Table 1. Band gap of some solids
Material	E_g (eV)
ZrTe₅	0.07
ZrV₂	0
BaZr0.8Sn0.2O3	4.5
Ni₂₁Zr₈	0
BaZrN₂	1.97
Ga₃Zr	0
W₂Zr	0
NaZrCuSe₃	1.0
BaZr0.5Sn0.5O3	4.2
Ga₃Zr₅	0